Another example is Ba2AlSbS5, with a band gap of 2.57 eV. What is the band gap of AlAu4? It has none, as it is a metal. Mg3Al2Si3O12 has a band gap of about 8.7 eV. Al2NpPd5 is a metallic conductor, and has no band gap.